Lu has a band gap of 0 eV. It is a metal. LuB₂C₂ has no band gap: it is a metal. Lu(FeGe)₂ is a metal, with no band gap. Another example is Lu₂SiO₅, with a band gap of around 6.6 eV. The band gap of LuPd₂Sn is 0 eV, as it is metallic. Cu₂Lu is a metal (E_g = 0 eV). Os₂Lu is a metallic conductor, and has no band gap. Lu0.5Ho0.5VO4 is a wide-gap material. Its band gap is 3.68 eV. Lu₂O₂Bi has no band gap: it is a metal. LuCo₂ is a metal (E_g = 0 eV).